Band gap
- EuCu2SnSe4: 1.55 eV
- copper antimony diselenide (CuSbSe2): 1.1 eV
- ScCuCa0.03O2: 3.9 eV
- Cu1.97Zn0.98Ge0.09Si0.93Se4: 2.04 eV
- RbHfCuS3: 1.7 eV
- copper(I) tetrabromoaluminate: 4.39 eV